Forbidden gap
- HgCr2S4: 1.4 eV
- Cr: 0 eV
- CrOCl: 2.8 eV
- CrFeO3: 1.67 eV
- Cr2O3: 3.4 eV
- Ba2Cr4GeSe10: 0.64 eV